The forbidden gap is 2.7 eV for CeTi₂O₆, 3.54 eV for Rb₃Ti₃P₅O₂₀, 3.06 eV for Ti0.96Cu0.04O2 and 0 eV for TiRh.